Measured properties

[measured] CsPbBr2Cl (Pnma): band gap = 2.6 eV
[measured] Mg0.04Zn0.96O (P63mc, wurtzite, derived from absorption and photoluminescence, 300 K): band gap = 3.5 eV
[measured] YZnAsO (P4/nmm, optical): band gap = 1.9 eV
[measured] Gd2InSbO7 (Fd-3m, powder, cubic pyrochlore, UV-visible absorption): band gap = 2.9 eV
[measured] Pr4Se3O4 (Amm2, powder, diffuse reflectance): band gap = 1.9 eV
[measured] Ba2FeBiS5 (Pnma, powder, orthorhombic Pnma, UV-vis-NIR absorption): band gap = 1.3 eV
[measured] SrTaO2N (I4/mcm, diffuse reflectance): band gap = 2.2 eV
[measured] Y3Al5O12 (Ia-3d): band gap = 8.0 eV
[measured] NiO (Fm-3m, film, optical transmission): band gap = 3.7 eV
[measured] TlAsS2 (P21/c, lorandite, polarized optical spectroscopy): band gap = 2.2 eV
[measured] LuVO4 (I41/amd, normal-incidence reflectance maximum): band gap = 3.8 eV
[measured] MnTe (P63/mmc, film, hexagonal NiAs-type, optical absorption spectroscopy, 25 K): band gap = 1.4 eV